Silver gallium disulfide has a wider band gap (2.7 eV) than PbTe0.55Se0.35S0.1 (0.32 eV).